The band gap is 1.95 eV in RbPAuSe3, against 1.79 eV in In1.2Ga0.8HgSe4.

NiPSe3 is known to have a band gap of 1.2 eV.

RbAgSe4 is characterized by a band gap of approximately 1.58 eV.

The valence and conduction bands of K2Mg0.5Zn2.5Se4 are separated by about 3.06 eV.

Take the band gap of K0.8Fe1.6Se2 to be 0.5 eV.

GaS0.37Se0.63 has a band gap of 2.24 eV.

KSmGeSe4 (E_g = 2.2 eV) is a semiconductor.

The band gap of Ba(CuSe)2 is approximately 1.63 eV.

InSe has a 1.25 eV band gap.